- CoS2 (Pa-3): Slope dTc/dP of the ferromagnetic Curie temperature of CoS2 under pressure, from 121 K at ambient pressure; negative means Tc falls on compression: value (experimental) -5.1 K/GPa
- B6P (R-3m, polycrystal): Slope of the congruent melting temperature of B12P2 with pressure, dTm/dP, from a linear fit up to 26 GPa (positive: the melting point rises under pressure; uncertainty 6 K/GPa): value (experimental) 23 K/GPa
- Nb3Si (Pm-3n, polycrystal): Approximate rate of decrease (-dTc/dP) of the superconducting transition temperature of A15 Nb3Si with pressure, from 2 GPa to about 40 GPa in a solid, nonhydrostatic medium; positive means Tc falls as pressure rises: value (experimental) 0.2 K/GPa
- CsMn(CN)3 (Fm-3m): Initial slope dTc/dp of the ferrimagnetic ordering temperature of cubic Cs2Mn[Mn(CN)6] under hydrostatic pressure (not uniaxial stress), below about 0.6 GPa; positive means Tc rises on compression: value (experimental) 4.22 K/GPa
- MgB2 (P6/mmm, powder): Slope dTc/dP of the superconducting transition temperature under hydrostatic helium pressure up to 0.42 GPa (negative means Tc falls, from 37.5 K at ambient pressure): value (experimental) -1.13 K/GPa
- Pt (Fm-3m): Initial slope dTm/dP of platinum's melting temperature with pressure, approximate, at ambient pressure, from a melting curve measured up to 107 GPa (positive: pressure raises the melting point): value (experimental) 40 K/GPa
- Te2Pd (P-3m1): Approximate slope dTc/dP of the superconducting transition temperature (resistive onset) between 1 and 5.5 GPa; negative means Tc falls with pressure, here from 1.8 K to 0.82 K: value (experimental) -0.22 K/GPa
- TiCo2Sn (Fm-3m): Pressure derivative of the ferromagnetic Curie temperature, dTc/dp, up to 1.27 GPa (negative: Tc falls on compression, from 376.76 K at ambient pressure): value (experimental) -3.15 K/GPa
- NbB2 (P6/mmm, powder): Pressure slope dTc/dP of the superconducting transition temperature (midpoint of the resistance drop) of Nb-deficient niobium diboride with B/Nb = 2.26, up to 5.9 GPa; negative means Tc falls under compression: value (experimental) -0.104 K/GPa
- NbB2 (P6/mmm, polycrystal): Slope of the superconducting transition temperature of NbB2 with pressure, dTc/dP, from the resistive onset (2.3 K at 0.2 GPa), linear up to 34 GPa; negative means Tc falls on compression: value (experimental) -0.012 K/GPa
- HfAlPd2 (Fm-3m, polycrystal): Slope dTc/dp of the superconducting critical temperature (resistive midpoint, 3.55 K at ambient pressure) under quasi-hydrostatic pressure up to 7.49 GPa; negative means Tc falls on compression: value (experimental) -0.13 K/GPa
- Mg (P63/mmc): Approximate mean slope dTm/dP of magnesium's melting temperature from ambient pressure up to 40 GPa (positive: pressure raises the melting point; the solid that melts is hcp up to an estimated 25 GPa and bcc beyond): value (experimental) 45 K/GPa
- MnAlGe (P4/nmm): Initial slope of the ferromagnetic Curie temperature of MnAlGe with applied pressure, dTc/dP, in the low-pressure region (overall compression, not uniaxial stress along [001]). Positive means Tc rises on compression. The slope falls gradually to about a tenth of this by 7.5 GPa: value (experimental) 9 K/GPa
- Ni (Fm-3m): change of the melting point per unit of pressure, dT/dP (negative: pressure lowers it), initial slope near zero pressure: value (experimental) 28 K/GPa
- Ba2MnZn2(AsO)2 (I4/mmm, polycrystal): change of the resistivity's activation energy (1070 K at ambient pressure) with pressure, up to 2 GPa: value (experimental) -106 K/GPa
- NbSe2 (P63/mmc): Slope dTc/dP of the superconducting transition temperature of 2H-NbSe2 under quasi-hydrostatic pressure from 10.5 to 19 GPa; negative means Tc falls with pressure: value (experimental) -0.1 K/GPa
- ZrN (Fm-3m): Pressure derivative dTc/dP of the superconducting transition temperature of ZrN (negative: Tc falls under compression; pressure range not given): value (experimental) -0.17 K/GPa
- NbO2 (I41/a): Rate at which pressure lowers the temperature of the semiconductor-to-metal (distorted rutile to rutile) transition of NbO2, -dT/dP (positive means a fall), from 1067 K at ambient pressure: value (experimental) 16 K/GPa
- W (Im-3m): Slope dTm/dP of tungsten's melting temperature with pressure, measured up to 0.2 GPa (2000 bar); approximate, positive means the melting point rises under pressure: value (experimental) 90 K/GPa
- NbB2 (P6/mmm, polycrystal): Pressure slope dTc/dP of the superconducting transition temperature (onset of the resistance drop) of Nb-deficient Nb0.93B2, linear fit from 3 to 39 GPa; negative means Tc falls under compression (7.7 K to 4.1 K): value (experimental) -0.086 K/GPa